Ba3Sc0.5In1.5O5Cu2S2
Band-gap energy: 2.09 eV

BT4 (BaTi4O9)
Band-gap energy: 3.7 eV